Values from experiment

composition, source, unit cell
Rb3As7 (P21/c), measured, 33.38 Å³ per atom
Rb2NaAl3F12 (P21/m), measured, 13.57 Å³ per atom
NaNb3O8 (Pmmn), measured, "a = 3.784 Å, b = 8.771 Å, c = 10.16 Å, 14.05 Å³ per atom"
SrMgF4 (P21/m), measured, 13.31 Å³ per atom
Pd0.6545Au0.3455 (Fm-3m), measured, a = 3.953 Å
Na2BiSbS4 (Fm-3m), measured, a = 5.76 Å
"BH4C6SeBr3N2 (P21/c, 296 K)", measured, 15.22 Å³ per atom
LaCoO3 (Pm-3m), measured, "a = 3.82 Å, 11.15 Å³ per atom"
"InAs0.1P0.9 (F-43m, 300 K)", measured, a = 5.889 Å
ThSi2 (I41/amd), measured, "a = 4.135 Å, c = 14.375 Å"
"Ca2CoOsO6 (P21/c, powder, 10 K)", measured, "a = 5.375 Å, b = 5.568 Å"
Fe1.955P0.027O3 (R-3c), measured, "a = 5.035 Å, c = 13.758 Å"
CrHO2 (Pmn21), measured, "a = 2.955 Å, b = 4.292 Å, c = 4.858 Å, 7.70 Å³ per atom"
ZrSiO4 (I41/amd), measured, "a = 6.604 Å, c = 5.978 Å, 10.86 Å³ per atom"
"BaAu2S2 (I41/amd, 293 K)", measured, "a = 6.39 Å, c = 12.787 Å, 26.10 Å³ per atom"
MnNbGe (P-62m), measured, "a = 6.54 Å, c = 3.631 Å, 14.94 Å³ per atom"